Table 9. Band gap of some solids
Material	Eg (eV)
FeB	0
Fe2Mo3O8	1.0
FeSi4P4	1.18
GaFeO3	2.7
BaFe2Al9	0
CaFeSeO (Pnma)	1.83